| Material | Eg (eV) |
|---|---|
| CsAgCdS2 | 2.42 |
| Cs2TeBr6 | 2.2 |